Zn0.51Mn0.49Ga2Se4 has a 2.38 eV forbidden gap. What is the forbidden gap of Ir2Sc? It has none, as it is a metal. The forbidden gap of B12Sc is 0 eV, as it is metallic. How wide is the forbidden gap in ScNb(PbO3)2? It's 3.2 eV.